Experimental results

Ca4IrO6 (R-3c): Ordering temperature of the partial antiferromagnetic order in undoped Ca4IrO6, the Sr-free reference for Ca2.5Sr1.5IrO6, which orders lower, at 9 K by measurement -> value 12 K
NiO (R-3m, film): Néel temperature (antiferromagnetic order) of NiO under biaxial tension in the cubic (001) plane, with in-plane 4.201 Å and out-of-plane 4.164 Å against 4.178 Å and 523 K in bulk. The authors attribute the drop to point defects as well as strain by measurement -> value 471 K
Mn3N2 (I4/mmm, powder): Néel temperature of Mn3N2, below which it is antiferromagnetic (925 ± 11 K, from the susceptibility maximum on heating; a structural change accompanies it, and on cooling the maximum lies at 859 to 869 K) by measurement -> value 925 K
SrRuO3 (Pnma, film): approximate ferromagnetic Curie temperature of a tetragonal film with a0a0c- octahedral rotations (the pattern of I4/mcm), held under 1.7% biaxial compression by measurement -> value 110 K
MnNiSb (F-43m, polycrystal): Antiferromagnetic Néel temperature with 93% of the Ni in NiMnSb replaced by Cu by measurement -> value 50 K
MgCr2O4 (Fd-3m, powder): Curie-Weiss temperature (negative means antiferromagnetic exchange) of Mg1.04Cr1.96O4, with Mg-on-Cr antisites on 2% of the Cr sites, compensated by Cr4+; smaller in size than the -433 K of stoichiometric MgCr2O4 by measurement -> value -409 K
PbF2 (Fm-3m): Temperature at which orthorhombic (alpha, Pnma) PbF2 changes to fluorite (beta) on heating at ambient pressure by measurement -> value 583 K
InAs (F-43m, film): Ferromagnetic Curie temperature of InAs with Mn in place of 4.2% of the In by measurement -> value 40 K
MnFe2Si (Fm-3m, polycrystal): Ferromagnetic Curie temperature of MnFe1.95Co0.05Si (2.5% of the Fe replaced by Co), up from 220 K in undoped MnFe2Si by measurement -> value 264 K
Cr2CuS4 (Fd-3m, polycrystal): Ferromagnetic Curie temperature with 30% of the Cu replaced by Zn, Cu0.7Zn0.3Cr2S4 (420 K without Zn in the same work) by measurement -> value 380 K
InAs (F-43m, film): Ferromagnetic Curie temperature with 5% of In replaced by Fe and 1.8e19 cm-3 electrons from Be co-doping (films with fewer than about 1e19 cm-3 electrons stay paramagnetic) by measurement -> value 34 K
FeAgO2 (P63/mmc, orthorhombic setting): Second magnetic transition temperature of a 2H-AgFeO2 single crystal in zero field: on cooling, the spin-density wave gives way to the nonpolar proper-screw ground state, which propagates within the triangular Fe planes (k = (0, 0.4, 0), orthorhombic setting) by measurement -> value 9.5 K